The band gap of Cu3Au is 0 eV, as it is metallic.

AuSe is known to have a band gap of approximately 0.6 eV.

AuTeI is known to have a band gap of 0.9 eV.

LaIn4Au2 has no band gap: it is a metal.

The accepted value for the band gap of RbAuCl4 is 2.37 eV.

ScAu is metallic, so its band gap is 0 eV.